| Crystal | E_g (eV) |
|---|---|
| Pb5(VO4)3Cl | 2.99 |
| Rb2CuCl2Br2 | 1.88 |
| BiOCl | 3.22 |
| Cs3Sb2Cl9 | 3.0 |
| La3Se4Cl | 1.75 |
| CuTe2Cl | 1.2 |